The band gap of Al6Re is 0 eV, as it is metallic.

Take the band gap of rhenium disilicide (ReSi2) to be about 0.13 eV.